Reported measurements

- P (P-1, 158 K): unit cell (experimental) 26.47 Å³ per atom
- Na2Mn3Cl8 (R-3m): unit cell (experimental) a = 7.456 Å, c = 19.591 Å, 24.19 Å³ per atom
- Nb2Se3 (P21/m): unit cell (experimental) 20.02 Å³ per atom
- C36H22Br3N10 (P-1, 293 K): unit cell (experimental) b = 7.747 Å
- VZn2BiO6 (P-1, powder): unit cell (experimental) a = 5.729 Å
- DyNi4As2 (P42/mnm): unit cell (experimental) a = 7.239 Å
- Nb2O5 (C2/m): unit cell (experimental) 14.64 Å³ per atom
- Sn0.9Sb0.1O2 (P42/mnm, doped, cassiterite (rutile)): unit cell (experimental) a = 4.761 Å, c = 3.194 Å
- PH4CO2 (P21/c, 293 K): unit cell (experimental) 10.05 Å³ per atom
- CuBi2O4 (P4/ncc): unit cell (experimental) a = 8.488 Å, c = 5.79 Å, 14.90 Å³ per atom
- Ba4NbMn3O12 (R-3m, powder, trigonal 12-layer hexagonal perovskite, hexagonal setting, 300 K): unit cell (experimental) a = 5.73 Å, c = 28.162 Å
- Sr3Ir2O7 (C2/c, monoclinic bilayer Ruddlesden-Popper, standard setting, 100 K): unit cell (experimental) a = 20.917 Å, b = 5.508 Å, c = 5.5 Å
- KAlSiO4 (P31c, P31c kalsilite, 100 K): unit cell (experimental) a = 5.153 Å, c = 8.752 Å
- CsPb2Br5 (I4/mcm, powder, tetragonal layered): unit cell (experimental) a = 8.45 Å, c = 15.07 Å
- CdH4C4S4N6 (C2/c, 293 K): unit cell (experimental) 13.90 Å³ per atom
- BaV2P2O10 (P21/c): unit cell (experimental) 13.01 Å³ per atom
- C4H8O5N2 (Pnma, 218 K): unit cell (experimental) a = 12.757 Å, b = 6.163 Å, c = 8.876 Å, 9.18 Å³ per atom
- Bi2Ge0.2Si0.8O5 (Cmc21): unit cell (experimental) a = 15.323 Å, b = 5.475 Å, c = 5.373 Å
- Mg3Co2Ga7 (C2/c): unit cell (experimental) a = 9.087 Å, b = 9.46 Å, c = 9.436 Å
- LiBO2 (P21/c): unit cell (experimental) 9.26 Å³ per atom
- K2CoH4Se2O10 (P-1): unit cell (experimental) 12.52 Å³ per atom
- GdMg2 (Fd-3m): unit cell (experimental) a = 8.575 Å, 26.27 Å³ per atom
- LiZnP (F-43m): unit cell (experimental) a = 5.779 Å, 16.08 Å³ per atom
- Ti0.8Hf0.2NiSn (F-43m): unit cell (experimental) a = 5.971 Å